Reported measurements

[measured] Co3H8C2S2O10 (P21/c, 298 K): unit cell = 9.6 Å³ per atom
[measured] CsNb2BiO7 (Pmc21, powder, 295 K): unit cell = a = 11.37 Å, b = 5.42 Å, c = 5.5 Å